composition, source, unit cell
"Rh (Fm-3m, fcc)", experimental, a = 3.803 Å
"Pa (I4/mmm, polycrystal, 303 K)", experimental, "a = 3.931 Å, c = 3.248 Å"
RbAlO2 (Fd-3m), experimental, "a = 7.91 Å, 15.47 Å³ per atom"
ZrSi2 (Cmcm), experimental, "a = 3.706 Å, b = 14.735 Å, c = 3.672 Å, 16.71 Å³ per atom"
"Cs4PbCl6 (R-3c, trigonal phase I, hexagonal setting, 300 K)", experimental, "a = 13.154 Å, c = 16.599 Å"
"Tb3Pd6Sb5 (Pmmn, polycrystal)", experimental, c = 9.766 Å
HfNCl (R-3m), experimental, "a = 3.577 Å, c = 27.711 Å"
"NaZnH5C2P2O6 (P21/c, 293 K)", experimental, 10.84 Å³ per atom
"Mn3Cu0.85Ga0.15N0.91 (Pm-3m, 295 K)", experimental, a = 3.906 Å
KTaCu2Se4 (Ama2), experimental, "a = 7.662 Å, b = 18.829 Å, c = 5.66 Å, 25.52 Å³ per atom"
SrBrF (P4/nmm), experimental, "a = 4.217 Å, c = 7.337 Å"
"MoO2 (P21/c, powder, monoclinic MoO2, P21/c setting)", experimental, "a = 5.61 Å, b = 4.85 Å, c = 5.62 Å"
"La1.4Sr0.8Ca0.8Mn2O7 (I4/mmm, n=2 Ruddlesden-Popper, tetragonal)", experimental, "a = 3.872 Å, c = 19.82 Å"
YTbV2O8 (I41/amd), experimental, "a = 7.151 Å, c = 6.313 Å"
"Te (P3121, 293 K)", experimental, "a = 4.456 Å, c = 5.928 Å"
BaNiSn3 (I4mm), experimental, c = 10.93 Å
HoN (Fm-3m), experimental, "a = 4.87 Å, 14.44 Å³ per atom"
V6O11 (P-1), experimental, 10.00 Å³ per atom
"Li2ZnGeO4 (Pc, powder)", experimental, b = 5.43 Å
"SrMn3P3O12 (Imma, 296 K)", experimental, "a = 10.237 Å, b = 13.898 Å, c = 6.623 Å, 12.40 Å³ per atom"
"Sn (I41/amd, beta-Sn, body-centred tetragonal, 300 K)", experimental, "a = 5.832 Å, c = 3.182 Å"
"C22H8F6Mn2O8S2 (P21/c, 133 K)", experimental, "a = 11.503 Å, b = 6.346 Å, c = 17.446 Å"
"C6H3O2N3S (P21/c, 150 K)", experimental, 11.31 Å³ per atom
Ti0.96V0.21Cr1.83 (Fd-3m), experimental, a = 6.947 Å
"Si3N4 (P63/m, 295 K)", experimental, "a = 7.604 Å, c = 2.906 Å, 10.40 Å³ per atom"
"Ce3CoGaS7 (P63, powder)", experimental, c = 6.011 Å
"Sr3Rh4Sn13 (Pm-3n, 300 K)", experimental, a = 9.806 Å
"Ti5C4N (Fm-3m, 298 K)", experimental, a = 4.307 Å
TiCu4 (Pnma), experimental, "a = 4.53 Å, b = 4.34 Å, c = 12.92 Å"
"LiTaGeO5 (P21/c, 173 K)", experimental, 12.50 Å³ per atom
"La (P63/mmc, double hexagonal close-packed (alpha))", experimental, a = 3.772 Å
"Ni0.963Fe1.964Ca0.027Co0.014Si0.014Cr0.012Al0.010Mg0.004O4 (Fd-3m, 296.65 K)", experimental, a = 8.339 Å